Cu2ZnSn0.5Ge0.5S4 and Sr2SnS5 have bandgaps of 1.94 and 2.38 eV, respectively.